The accepted value for the band gap of Gd2S3 is around 2.55 eV. The band gap in K3Sm(AsS4)2 amounts to approximately 2.2 eV. How wide is the band gap in CoPS? It's 0.4 eV. Cu2WS4 is characterized by a band gap of about 2.1 eV. The valence and conduction bands of Cu2ZnGeS4 (orthorhombic) are separated by approximately 2.1 eV. Take the band gap of Cu(NCS)2 to be 1.3 eV. Take the band gap of Sb2S3 to be 1.7 eV. It takes 4.14 eV to lift an electron across the band gap of MgAl2S4. The band gap of Na8Pb2(Ge2S6)2 is approximately 2.43 eV. LiLaSiS4 is characterized by a band gap of about 3.71 eV.